$E_g$(RbTiPO5) = 3.35 eV. What is the energy gap of Rb2InP2S7? It is 3.23 eV. Na6Pb3(PS4)4 is a semiconductor. Its energy gap is 2.7 eV. Another example is InAs0.76P0.24, with an energy gap of around 0.61 eV. CoPS possesses an energy gap of approximately 0.4 eV. ThPS is a metal, with no energy gap. Take the energy gap of Cs2InP2S7 to be 3.24 eV. What is the energy gap of SmFe4P12? It has none, as it is a metal. The accepted value for the energy gap of Cd3P2 is 0.55 eV. The accepted value for the energy gap of P (black) is 0.3 eV.